It takes 3.5 eV to lift an electron across the bandgap of CsZr0.5W1.5O6.

It takes about 3.6 eV to lift an electron across the bandgap of Sr2CaWO6.

What is the bandgap of W3Re? It has none, as it is a metal.

Bi2W2O9 ($E_g$ = 3.0 eV) is a semiconductor.

What is the bandgap of ErV2BiO8? It is 2.63 eV.

V3Ge is a metal ($E_g$ = 0 eV).

RbVO3 is known to have a bandgap of approximately 3.1 eV.

Lu0.5Ho0.5VO4 is characterized by a bandgap of approximately 3.68 eV.

ZrV2O7 is a semiconductor whose bandgap is 2.05 eV.

Lu0.5Tb0.5VO4 ($E_g$ = 3.0 eV) is a semiconductor.